With an energy gap of around 1.8 eV, Cs₂TiBr₆ is a semiconductor.

CsSn0.66Ge0.34Br3 is a semiconductor whose energy gap is approximately 1.9 eV.

What is the energy gap of Bi₄Br₃IO₄? It is approximately 2.02 eV.

Going from NbBr₅ to RbGeBr₃, the energy gap rises from 2.0 eV to 2.74 eV.

Cs2SnCl5.6Br0.4 is a wide-gap material. Its energy gap is 3.87 eV.